The conduction band of FeAs2 lies about 0.2 eV above its valence band. FeNiSb6 has a band gap of about 0.16 eV. RbFe2As2 has a band gap of 0 eV. It is a metal. Fe10Ti10O35 is a semiconductor. Its band gap is approximately 2.5 eV. $E_g$(LuFe2O4) = 0.5 eV. YFe4P12 has a band gap of 0 eV. It is a metal. SmFeO3 is a semiconductor. Its band gap is around 2.06 eV. The band gap in UFe4P12 amounts to 0.05 eV. How wide is the band gap in Ca2FeOsO6? It's 1.2 eV. The valence and conduction bands of PbFe12O19 are separated by 2.3 eV.